The band gap is 4.6 eV for Sr2SnO4, 2.6 eV for K3Rb3Zn4Sn3Se13, 0.65 eV for NaSnAs, 3.52 eV for Sr2ZnSn2OS6, 3.08 eV for RbSn2Br5, 1.05 eV for PbSnS2, 2.66 eV for K2Ag2SnS4, 0 eV for Co3Sn2S2, 3.06 eV for Sr2SnS3F2 and 2.14 eV for SrZnSnSe4.